Cs2SnCl4.86Br1.14
Bandgap: 4.03 eV

Tl2SnS3
Bandgap: 1.44 eV

NaInSnS4
Bandgap: 2.4 eV

Pb0.97Sn0.03Se
Bandgap: 0.24 eV